Table 5. Bandgap of some solids
Material	Eg (eV)
Sr2Ti0.6Mn0.4O4	1.8
Pb2TiOF(SeO3)2Cl	3.34